CaCuO₂
Gap: 1.5 eV

CuSe₃Br
Gap: 2.0 eV

CuLa₃GeSe₇
Gap: 2.0 eV

CsCu₅S₃
Gap: 1.41 eV